Band gap
- ZrAl: 0 eV
- YAB: 7.5 eV
- Mn3AlN: 0 eV
- Al0.44In0.56P: 2.33 eV
- copper aluminum telluride: 2.06 eV
- URuAl: 0 eV
- CuAlBr2Cl2: 4.39 eV
- Al0.28In1.72Se3: 2.0 eV
- dialuminum trisulfide: 4.1 eV
- MoAl2: 0 eV